AlRu is a metallic conductor, and has no band gap.

V₃Al has no band gap: it is a metal.

For aluminum (Al), the band gap is zero.

The band gap is 3.1 eV in dialuminum triselenide, against 0.94 eV in Al0.2Ga0.8Sb.

Ba₂AlSbS₅ is a semiconductor. Its band gap is around 2.57 eV.